Measured properties

compound	unit cell (experimental)
NaBiF6 (R-3)	a = 5.468 Å, c = 15.16 Å, 16.36 Å³ per atom
Rb3TaO8 (I-42m)	a = 7.06 Å, c = 8.07 Å, 16.76 Å³ per atom
Zn0.9508Cd0.0492S (F-43m, 298 K)	a = 5.43 Å
CaGa2Ni (Cmcm, 293 K)	a = 4.058 Å, b = 10.364 Å, c = 6.959 Å, 18.29 Å³ per atom
EuCo2As2 (I4/mmm, ThCr2Si2-type tetragonal, 300 K)	a = 3.948 Å, c = 11.232 Å
Er2Al3Si2 (C2/m, 295 K)	a = 10.062 Å, b = 4.006 Å, c = 6.555 Å
KPrS2 (R-3m)	a = 4.192 Å, c = 21.892 Å
Mn2BO4 (P21/c, powder, 295 K)	a = 3.244 Å
Pu (P21/m)	20.03 Å³ per atom
MgZrN2 (Fm-3m)	a = 4.537 Å
MnSb (P63/mmc)	a = 4.12 Å, c = 5.784 Å, 21.26 Å³ per atom
CsMnCuSe2 (I4/mmm)	a = 4.19 Å
Na2Ir0.9Ru0.1O3 (C2/m)	a = 5.39 Å, b = 9.34 Å, c = 5.63 Å
SrTiO3 (Pm-3m)	a = 3.899 Å, 11.85 Å³ per atom
SrCeCuSe3 (Pnma)	a = 8.461 Å, b = 4.217 Å, c = 16.634 Å
BaSeO3 (P21/m)	a = 4.677 Å, b = 5.645 Å, c = 6.851 Å
BaMn2Ge2 (I4/mmm, powder, 270 K)	a = 4.473 Å, c = 10.98 Å
WSe2 (P63/mmc)	a = 3.29 Å, c = 12.97 Å, 20.26 Å³ per atom
Fe2W (P63/mmc)	a = 4.727 Å, c = 7.704 Å
SrCo2P2 (I4/mmm, uncollapsed tetragonal ThCr2Si2-type, 300 K)	a = 3.794 Å, c = 11.612 Å
FeH30C6N4O3F7 (P-1, 295 K)	8.23 Å³ per atom
NdTe (Fm-3m)	a = 6.3 Å, 31.26 Å³ per atom
Eu2B5Os3 (C2)	14.34 Å³ per atom
NaInBr4 (P212121)	a = 6.761 Å, b = 10.507 Å, c = 11.081 Å, 32.80 Å³ per atom